Niobium monoboride (NbB) is a metallic conductor, and has no bandgap. What is the bandgap of B (β-rhombohedral)? It is 1.56 eV. What is the bandgap of CeCo12B6? It has none, as it is a metal. Sr3B6Rh8 is a metallic conductor, and has no bandgap.